Table 4. Band-gap energy of some solids
Material	Eg (eV)
Ga0.8In1.2Se3	2.19
BaIn2Se4	2.62
Ce2RhIn8	0
CePd2In	0
AuIn	0
Ba8Al2IrO14	0.7